Measurements on CeCrGe3 (P63/mmc, polycrystal, calorimetric) yield a Debye temperature of 250 K.

Measurements on Fe0.658Ni0.342 (Fm-3m, elastic) yield a Debye temperature of 351 K.

By experiment, one obtains for Ta0.9V0.1 (Im-3m, calorimetric) a Debye temperature of 250 K.

By experiment, one obtains for Mo0.9Re0.1 (Im-3m, calorimetric) a Debye temperature of 440 K.

By experiment, one obtains for WP (Pnma, calorimetric) a Debye temperature of 472 K.

Measurements on Co1.25Ge (P213, calorimetric) yield a Debye temperature of 403 K.

Measurements on LaSrNiO4 (I4/mmm, ceramic, tetragonal K2NiF4 type, calorimetric) yield a Debye temperature of 405 K.

Measurements on ZrAl3 (I4/mmm, elastic, 295 K) yield a Debye temperature of 577 K.

Measurements on PrSbTe (P4/nmm, tetragonal PbFCl-type, calorimetric) yield a Debye temperature of 215 K.